Values from experiment

Task: give the experimental result for U2Rh2Pb (P4/mbm, tetragonal Mo2FeB2 type).
Answer: unit cell a = 7.65 Å, c = 3.59 Å